| Material | Band gap (eV) |
|---|---|
| BaRu4Sb12 | 0 |
| BaHf0.331Zr0.669S3 | 1.88 |
| BaC6 | 0 |
| BaGa2Sb2 | 0.35 |
| BaCoSO | 1.3 |
| BaY2NiO5 | 2.3 |
| BaGeOS2 | 4.43 |
| Ba8Si46 | 0 |
| barium metatitanate | 3.22 |
| BaZr0.96Fe0.04O3 | 3.4 |